What is the band gap of CdTl2Se4? It is approximately 0.84 eV. CsH3(SeO3)2 (E_g = 4.77 eV) is a wide-gap material. ZnSe0.91Te0.09 is characterized by a band gap of approximately 2.42 eV. For KGaGeSe4, E_g = 2.32 eV. The accepted value for the band gap of Se0.5Te0.5 is about 0.75 eV. For Cd0.37Zn0.63Se, E_g = 2.23 eV.